Consider AgGaTe2, which has a gap of 1.32 eV.

For Ga(IO3)3, the gap is about 3.94 eV.